BaSn5 is a metal (Eg = 0 eV). BaSi2 is a semiconductor. Its band gap is 1.3 eV. Ag2BaSnS4 is known to have a band gap of 1.88 eV. Ba2ZnS3 is a wide-gap material. Its band gap is 3.18 eV. Consider Ba5In4Te4S7, which has a band gap of around 2.13 eV. BaSrZnWO6 is a wide-gap material with a band gap of about 3.5 eV. With a band gap of about 1.88 eV, Ba4Hf1.056Zr2.944S12 is a semiconductor. The conduction band of Na2BaSnS4 lies 3.27 eV above its valence band. What is the band gap of BaGe7P12? It is approximately 1.6 eV. Ba2BiInS5 is a semiconductor whose band gap is approximately 1.55 eV.